Table 3. Band-gap energy of some solids
Material	E_g (eV)
cerium sesquioxide	2.4
Ce2TeO2	2.1